Some typical values of the band gap are 3.94 eV for Li₂SrSiS₄, 4.1 eV for Sr₃GeOS₄, 3.3 eV for SrCu₂O₂, 2.44 eV for strontium chromate(VI) (SrCrO₄), 7.5 eV for strontium dichloride (SrCl₂), 1.65 eV for Sr1.3Pb0.7GeSe4, 3.1 eV for Li₂SrSnS₄, 3.21 eV for BaSr₂Sc₂Cu₂S₂O₅, 1.73 eV for Ag₂SrGeS₄ and 3.9 eV for Li₂SrTa₂O₇.